Bandgap
- Zr3N4 (I-43d): 1.6 eV
- Mg0.375Mn0.625GeN2: 2.7 eV
- tritin tetranitride: 1.55 eV
- manganese(II) carbodiimide (MnCN2): 3.4 eV
- copper(I) azide (CuN3): 4.17 eV
- titanium(IV) nitride (Ti3N4): 0.93 eV